ZrO2 (P42/nmc, film): Upper limit of Ta on the Zr sites for which annealed (Zr,Ta)O2 thin films crystallise tetragonal; with more Ta than this cation fraction they are orthorhombic (Pbc21) | experimental | value 0.19 Ta/(Ta+Zr) atomic fraction